Researchers measured TmCoO3 (Pnma) and found that its unit cell is a = 5.41 Å, b = 7.33 Å, c = 5.1 Å, 10.1 Å³ per atom.
When Na0.1Li0.9La0.95Eu0.05MgWO6 (C2/m) is measured, the unit cell is a = 7.81 Å, b = 7.81 Å, c = 7.89 Å.
Researchers measured C14H18F2GeI4N2 (P21/c, 150 K) and found that its unit cell is 13.5 Å³ per atom.
When Eu5In2Sb6 (Pbam, orthorhombic Ca5Ga2As6-type, 300 K) is measured, the unit cell is a = 12.52 Å, b = 14.6 Å, c = 4.63 Å.
Researchers measured Ti7O13 (P-1) and found that its unit cell is 10.5 Å³ per atom.
When ErAgSe2 (P212121) is measured, the unit cell is a = 4.18 Å, b = 6.88 Å, c = 13.79 Å, 24.8 Å³ per atom.
When CuWO3F2 (P21/m) is measured, the unit cell is a = 5.22 Å, b = 9.6 Å, c = 3.67 Å.
Researchers measured Cu2ZnGeSe4 (I-4, kesterite) and found that its unit cell is a = 5.6 Å, c = 11.04 Å.
When Mn7P6H4O24 (P-1, 298 K) is measured, the unit cell is 11.0 Å³ per atom.
Researchers measured Co2P2H12O13 (P21/c) and found that its unit cell is 8.7 Å³ per atom.
When LaCo0.1Ni0.9O3 (R-3c, 295 K) is measured, the unit cell is a = 5.45 Å, c = 13.14 Å.
Researchers measured Ba2CeIrO6 (Fm-3m, powder, 4 K) and found that its unit cell is a = 8.41 Å.
When Hf4CuSi4 (C2/m, 296 K) is measured, the unit cell is 16.4 Å³ per atom.
Researchers measured C8H8O4 (P21/c, 120 K) and found that its unit cell is a = 4.96 Å, b = 11.09 Å, c = 13.66 Å.
Researchers measured EuS (Fm-3m) and found that its unit cell is a = 5.97 Å, 26.6 Å³ per atom.
Researchers measured SrPtSi3 (I4mm, powder) and found that its unit cell is a = 4.31 Å.
When Sr2CoSi2O7 (P-421m, 295 K) is measured, the unit cell is a = 8.03 Å, c = 5.16 Å.
When NbN (Fm-3m) is measured, the unit cell is a = 4.38 Å.
Researchers measured LiH5C4O2 (C2/c, 294 K) and found that its unit cell is 9.9 Å³ per atom.
Researchers measured Tb3Co29Si4B10 (P4/nmm) and found that its unit cell is a = 11.19 Å, c = 7.86 Å, 10.7 Å³ per atom.
Researchers measured Si2N2O (Cmc21) and found that its unit cell is a = 8.89 Å, b = 5.48 Å, c = 4.83 Å, 11.8 Å³ per atom.
Researchers measured ScBiO3 (Pnma, 300 K) and found that its unit cell is a = 11.68 Å, b = 16.16 Å, c = 5.82 Å, 13.7 Å³ per atom.
When Tm2TiAl3 (R-3m, powder, 295 K) is measured, the unit cell is a = 5.6 Å.
Researchers measured Ba0.975Ca0.025Si2 (Pnma, 295 K) and found that its unit cell is a = 8.91 Å, b = 6.71 Å, c = 11.51 Å.